{"formula": "NaFeO2 (R-3m, powder): Néel temperature, below which the Fe spins take an incommensurate antiferromagnetic order", "source": "measured", "value [K]": 11}
{"formula": "Sc(MnSn)6 (P6/mmm, powder): Néel temperature of ScMn6Sn6, below which it orders antiferromagnetically as an incommensurate flat spiral of ferromagnetic (001) Mn-Sn-Sn-Mn sheets stacked along c", "source": "measured", "value [K]": 384}
{"formula": "Sr2CoClO3 (P4/nmm, powder): Néel temperature: onset of three-dimensional collinear antiferromagnetic order, k = (1/2, 1/2, 0), with neighbouring Co spins antiparallel within each CoO2 plane", "source": "measured", "value [K]": 330}
{"formula": "Zr2Co (I4/mcm, polycrystal): Bulk superconducting transition temperature of Zr2Co with 54.4% of the Co replaced by Ni (5.9 K without Ni)", "source": "measured", "value [K]": 3.2}
{"formula": "VO2 (P42/mnm, film): Metal-insulator (rutile to monoclinic) transition temperature of a film under tensile epitaxial strain in the (110) plane on TiO2(110), which lengthens the rutile c axis; raised from 341 K in an unstrained single crystal", "source": "measured", "value [K]": 369}
{"formula": "Fe2B (I4/mcm): Curie temperature of polycrystalline Fe2B: the Fe spins order ferromagnetically (parallel) below it and are paramagnetic above it", "source": "measured", "value [K]": 1017}
{"formula": "NiS2 (Pa-3, polycrystal): Approximate Néel temperature (antiferromagnetic order) of NiS1.48Se0.52 (26% of S replaced by Se)", "source": "measured", "value [K]": 65}
{"formula": "Sr2Cr3(AsO)2 (I4/mmm, powder): Néel temperature of the Cr in the CrO2 planes, below which they have checkerboard antiferromagnetic order within each plane", "source": "measured", "value [K]": 330}